Laboratory data

compound & method & electron–phonon coupling constant \\
\hline
NbN (Fm-3m, McMillan) & experiment & 0.91 \\
HfOs2 (P63/mmc, polycrystal, McMillan) & experiment & 0.53 \\
CaRh2 (Fd-3m, polycrystal, McMillan) & experiment & 0.63 \\
ZrPd2Al (Fm-3m, polycrystal, McMillan) & experiment & 0.65 \\
V3Sn (Pm-3n, McMillan) & experiment & 0.56 \\
Ti0.2233Hf0.2233Ta0.2233Nb0.33 (Im-3m, McMillan) & experiment & 0.84 \\
SrPb3 (Pm-3m, by McMillan's formula from the critical temperature, on a polycrystal) & experiment & 0.62 \\
BaIr2 (Fd-3m, polycrystal, McMillan) & experiment & 0.63 \\
La3Se4 (I-43d, McMillan) & experiment & 0.87 \\
Zr5Al4 (P63/mcm, ceramic, hexagonal Ti5Ga4-type, McMillan) & experiment & 0.48 \\